Experiment gives CdGa2Se4 (I-4) a unit cell of a = 5.743 Å, c = 10.73 Å, 25.28 Å³ per atom.
Experiments find that SiO2 (P42/mnm) has a unit cell of a = 4.177 Å, c = 2.666 Å, 7.75 Å³ per atom.
Experiment gives H18PtC6N6Cl2 (P21/c, 120 K) a unit cell of 9.57 Å³ per atom.
Experiments find that C4H3F2O3 (P21/c, 95 K) has a unit cell of 10.18 Å³ per atom.
Experiment gives SiP2 (Pa-3) a unit cell of a = 5.691 Å, 15.36 Å³ per atom.
Experiment gives AuSe (C2/m, powder) a unit cell of b = 3.668 Å.
Experiment gives CuH3C5BrN2O2 (Pmc21, 293 K) a unit cell of a = 5.293 Å, b = 6.738 Å, c = 9.848 Å, 12.54 Å³ per atom.
Experiment gives ScFe2 (Fd-3m) a unit cell of a = 7.039 Å, 14.53 Å³ per atom.
Experiment gives Al1.52Ga0.48O3 (R-3c) a unit cell of a = 4.816 Å.
Experiments find that Na3Fe2P3O12 (C2/c) has a unit cell of 11.75 Å³ per atom.
Experiments find that CsS (Immm) has a unit cell of a = 5.232 Å, b = 6.992 Å, c = 9.615 Å.
Experiment gives MnRh2O4 (Fd-3m, powder) a unit cell of a = 8.613 Å.
Experiments find that Cs4Mn(BiCl6)2 (R-3m, nanostructure) has a unit cell of a = 7.542 Å, c = 37.16 Å.
Experiments find that LaCo0.7Ni0.3O3 (R-3c, 295 K) has a unit cell of a = 5.457 Å, c = 13.121 Å.
Experiments find that FeSeCl7 (P1) has a unit cell of a = 6.385 Å, b = 8.242 Å, c = 9.83 Å.
Experiment gives SrCd2H16Br6O8 (P21212, 293 K) a unit cell of a = 4.083 Å, b = 25.247 Å, c = 8.764 Å, 13.69 Å³ per atom.
Experiment gives SnSe2 (P-3m1, CdI2-type layered) a unit cell of a = 3.83 Å.
Experiment gives MgB2 (P6/mmm, powder, 295 K) a unit cell of a = 3.083 Å, c = 3.524 Å.
Experiments find that TaB2 (P6/mmm, polycrystal) has a unit cell of a = 3.096 Å, c = 3.224 Å.
Experiment gives C8H32N4O16P4 (I-4) a unit cell of a = 10.746 Å, c = 10.071 Å.
Experiment gives CuBiTeO (P4/nmm, powder) a unit cell of a = 4.042 Å, c = 9.532 Å.
Experiments find that InAs0.4P0.6 (F-43m, along c) has a unit cell of a = 5.952 Å.
Experiment gives C5H2O3N2F2 (P21/c, 295 K) a unit cell of 11.48 Å³ per atom.
Experiments find that SiO2 (C2/c) has a unit cell of 11.38 Å³ per atom.
Experiments find that RbClF4 (C2/c, 100 K) has a unit cell of a = 10.413 Å, b = 4.896 Å, c = 8.401 Å.
Experiments find that C20H12S (P-1, 200 K) has a unit cell of 10.57 Å³ per atom.
Experiments find that RbBrO3 (R3m, powder, 298 K) has a unit cell of a = 6.218 Å, c = 8.099 Å.
Experiment gives SrSeO3 (P21/m, 295 K) a unit cell of 15.29 Å³ per atom.
Experiment gives C12H14Ru (P212121, 100 K) a unit cell of a = 5.953 Å, b = 7.958 Å, c = 19.791 Å.
Experiment gives ZnSnH24C6Se12N6 (P-1, 223 K) a unit cell of 13.94 Å³ per atom.
Experiments find that CrFe3(CoO4)2 (Fd-3m) has a unit cell of a = 8.363 Å.
Experiments find that AgMnO4 (P21/c) has a unit cell of b = 8.349 Å.